YPd2B2C
Band gap: 0 eV

Cr5B3
Band gap: 0 eV

B4NdRh4
Band gap: 0 eV

B12As2
Band gap: 3.47 eV

ScB2
Band gap: 0 eV

ScNi2B2C
Band gap: 0 eV